The band gap is 0 eV for Pt2Si2Y, 0 eV for AlPt, 0 eV for Li2Pt3B, 0 eV for PtTl2, 0 eV for NpPt3, 0 eV for PtTi3, 0 eV for GdPt3Si, 0.24 eV for plutonium monosulfide (PuS), 0 eV for PuRu2 and 0 eV for PuGa3.